| Crystal | Band gap (eV) |
|---|---|
| CeAl3Ni2 | 0 |
| Sr2NiTeO6 | 3.71 |
| TaNi2Al | 0 |
| nickel (Ni) | 0 |